Take the band gap of copper pyrovanadate (Cu2V2O7) to be about 2.2 eV.

Mn4Ta2O9 has a wider band gap (3.5 eV) than ZnS0.7O0.3 (3.1 eV).

The accepted value for the band gap of bismuth silicon oxide (Bi12SiO20) is approximately 3.25 eV.